| Compound | Bandgap (eV) |
|---|---|
| tungsten(IV) sulfide | 1.35 |
| pentatungsten trisilicide (W5Si3) | 0 |
| tungsten hemiboride (W2B) | 0 |
| dilithium tungstate (Li2WO4) | 4.1 |